Pd17Se15 is a metal, with no band gap. RbAgSe4 has a band gap of 1.58 eV.